| Material | Energy gap (eV) |
|---|---|
| PrLuSe3 | 1.56 |
| PrRu4As12 | 0 |
| PrRh2Si2 | 0 |
| Pr | 0 |
| PrSF | 2.6 |
| Pr2TeO2 | 2.6 |